The band gap of Ba₂YInTe₅ is 1.36 eV. For Zn0.88Mn0.12Te, $E_g$ = 2.32 eV. The valence and conduction bands of In₄Te₃ are separated by approximately 0.48 eV. The valence and conduction bands of Cd(InTe₂)₂ are separated by around 1.15 eV. CuTeBr's band gap is about 1.4 eV. It takes around 1.2 eV to lift an electron across the band gap of CuTe₂I.